{"formula": "MgB2 (P6/mmm, polycrystal): Solubility limit of Ru on the Mg site of MgB2 sintered at 800 °C: the largest share of Mg that Ru replaces, where Tc stops falling (energy-dispersive spectroscopy gives slightly over 1 at.%); a second phase appears from this limit on", "source": "experimental", "value [at.% of Mg]": 1.5}